{"formula": "CsNiCl3 (P63/mmc, powder, 295 K)", "source": "measured", "unit cell": "a = 7.18 Å, c = 5.92 Å"}
{"formula": "GaP (F-43m)", "source": "measured", "unit cell": "a = 5.45 Å, 20.2 Å³ per atom"}